Task: give the experimental result for UAsS (P4/nmm, though the heat capacity's anomaly is at 115–120 K, by magnetisation, on a single crystal).
Answer: Curie temperature 126 K

Q: What Curie temperature has been measured for GaMo4S8 (R3m)?
A: 19.5 K.

Task: give the experimental result for DyCrO4 (Imma, roughly, by magnetic susceptibility, on a polycrystal).
Answer: Curie temperature 23 K

Task: give the experimental result for EuRu4Sb12 (Im-3, roughly, of the Eu moments, for Eu).
Answer: Curie temperature 3.3 K

Task: give the experimental result for Ce5CuPb3 (P63/mcm, by magnetic susceptibility, on a polycrystal).
Answer: Curie temperature 46 K

Task: give the experimental result for PrSi (Pnma, by magnetisation, on a single crystal).
Answer: Curie temperature 52 K

Q: What Curie temperature has been measured for GdAl2 (Fd-3m, roughly)?
A: 170 K.

Task: give the experimental result for Cu2P2U (P-3m1, of the U moments, for U).
Answer: Curie temperature 216 K

Q: What Curie temperature has been measured for Ba2CoUO6 (Fm-3m, of the Co moments, by magnetic susceptibility and specific heat, on a polycrystal, for Co)?
A: 9.1 K.

Q: What Curie temperature has been measured for Fe3Se4 (C2/m, roughly, from the magnetisation, on nanorods)?
A: 323 K.

Task: give the experimental result for UNi2 (P63/mmc, of the U moments, by polarised neutron diffraction, for U).
Answer: Curie temperature 21 K

Q: What Curie temperature has been measured for MgCu3H6Cl2O6 (P-3m1)?
A: 4.2 K.

Task: give the experimental result for MnV2O4 (Fd-3m, roughly, by SQUID magnetometry, on a polycrystal).
Answer: Curie temperature 58 K

Q: What Curie temperature has been measured for GdCo5 (P6/mmm)?
A: 1014 K.

Task: give the experimental result for UNi2 (P63/mmc, of the U moments, by magnetic measurements, for U).
Answer: Curie temperature 23.5 K

Task: give the experimental result for Gd2AlCo2 (Immm, of the Gd moments, for Gd).
Answer: Curie temperature 78 K

Task: give the experimental result for NdMnSi2 (Cmcm, of the Mn moments, by magnetic measurements, on a polycrystal, for Mn).
Answer: Curie temperature 441 K

Task: give the experimental result for LaMn7O12 (C2/m, roughly, by magnetic susceptibility, on a polycrystal).
Answer: Curie temperature 79.5 K

Task: give the experimental result for NiCr2O4 (I41/amd, by SQUID magnetometry, on a powder).
Answer: Curie temperature 65 K

Task: give the experimental result for Al2Np (Fd-3m, on a polycrystal).
Answer: Curie temperature 56 K

Task: give the experimental result for Pr3Tl (Pm-3m).
Answer: Curie temperature 11.6 K

Task: give the experimental result for UFe4P12 (Im-3, of the U moments, from specific heat and magnetic measurements, for U).
Answer: Curie temperature 3.1 K

Q: What Curie temperature has been measured for SmSiRu (P4/nmm, of the Sm moments, by magnetic measurements, for Sm)?
A: 65 K.

Q: What Curie temperature has been measured for K4Fe3F12 (R-3m, by magnetisation and neutron diffraction, on a powder)?
A: 120 K.

Task: give the experimental result for Na2NiFeF7 (Imma).
Answer: Curie temperature 88 K

Task: give the experimental result for LaCoPO (P4/nmm, by muon spin spectroscopy, on a powder).
Answer: Curie temperature 33.2 K

Q: What Curie temperature has been measured for EuGaPt (Pnma)?
A: 36 K.

Q: What Curie temperature has been measured for Sr2FeMoO6 (I4/mmm, roughly)?
A: 420 K.

Q: What Curie temperature has been measured for UCoGa (P-62m, of the U moments, from magnetisation and resistivity, on a single crystal, for U)?
A: 48 K.

Q: What Curie temperature has been measured for Gd (P63/mmc)?
A: 293 K.

Task: give the experimental result for Dy2Ni12P7 (P-6, of the Dy moments, by SQUID magnetometry, for Dy).
Answer: Curie temperature 9 K

Q: What Curie temperature has been measured for YNi3 (R-3m, by AC susceptibility, on a polycrystal)?
A: 29 K.